The accepted value for the band gap of CsBr is 7.3 eV.

The band gap is 2.47 eV in Cs3Bi0.4Sb1.6Br9, against 1.7 eV in Re₆S₈Br₂.

What is the band gap of Hg₃Se₂Br₂? It is around 2.22 eV.

Cs2SnCl5.77Br0.23 is a wide-gap material with a band gap of 4.63 eV.

The conduction band of CrBr₃ lies about 1.48 eV above its valence band.